Measured properties

| composition | value [muB], experimental |
|---|---|
| LaMnGe (P4/nmm, powder, 280 K): Ordered moment per Mn atom at 280 K (thermally reduced, not the ground-state value) in the observed antiferromagnetic state of LaMnGe (nearest Mn neighbours antiparallel within each (001) layer, magnetic cell doubled along c, moments along c); uncertainty 0.02 muB | 2.41 |
| Al(FeB)2 (Cmmm, 5 K): Saturation moment at 5 K per transition-metal atom (Fe/Mn average) with Mn on 46% of the Fe sites; 1.22 muB without Mn | 0.23 |
| FePd (P4/mmm, powder): Ordered moment of one Fe atom in ferromagnetic L1_0 FePd (Fe spins parallel), from neutron diffraction at room temperature extrapolated to 0 K | 3.01 |
| Co23B6 (Fm-3m, powder, 6 K): Mean ordered moment at 6 K on the 4a site (centre of the 12-atom Co cuboctahedron, occupied 51% by Mn and 49% by Co) in Mn-substituted Co23B6, nominal Mn3Co20B6; negative means antiparallel to the net magnetisation | -0.48 |
| Nb3CrS6 (P6322, 2 K): Saturation moment per Cr (one CrNb3S6 formula unit) at 2 K with the Cr spins forced parallel by a 2 kG field perpendicular to c | 2.7 |
| Ba(MnGe)2 (I4/mmm, powder, 2 K): Ordered magnetic moment per Mn atom at 2 K in the collinear G-type antiferromagnetic state of BaMn2Ge2 (neighbouring Mn spins antiparallel within each (001) plane and between adjacent planes, moments along c) | 3.66 |
| Mn3Ge (P63/mmc, powder): Approximate low-temperature ordered moment per Mn atom under 2.25 GPa of hydrostatic pressure, and unchanged at 3.6 GPa (down from 2.52 muB at ambient pressure) | 2.34 |
| MnSO4 (Cmcm, powder, 4.2 K): Total ordered moment of each Mn2+ ion in antiferromagnetic MnSO4 at 4.2 K (cone spiral based on ferromagnetic (001) sheets antiparallel to adjacent sheets) | 4.8 |